| Compound | Energy gap (eV) |
|---|---|
| BaRu2As2 | 0 |
| RuPAs | 0.8 |